Take the band gap of TeI (α) to be approximately 1.32 eV.

Pb0.85Sn0.15Te's band gap is 0.11 eV.

Another example is Cd0.9Be0.1Te, with a band gap of about 1.72 eV.

What is the band gap of Al2Te3? It is 2.5 eV.

The band gap in Ga2Se1.2Te1.8 amounts to approximately 1.3 eV.

Nb3Te4 is a metal, with no band gap.